LaCo₉Si₄ has an energy gap of 0 eV. It is a metal. Europium orthosilicate is a semiconductor. Its energy gap is 2.5 eV. For Al₄SiO₈, Eg = 7.7 eV. For Li₂In₂SiSe₆, Eg = 2.54 eV.